Table 3. Band gap of some solids
Material	E_g (eV)
cadmium titanate (CdTiO3)	2.8
K2Fe4O7	1.44
BaPd(SeO3)2	2.15
YMn2O5	1.21
AgBiSeO	0.95
SrPd3O4	0.22